The band gap is 2.96 eV for MgGa2Se4 (I-4) and 1.79 eV for In1.2Ga0.8HgSe4.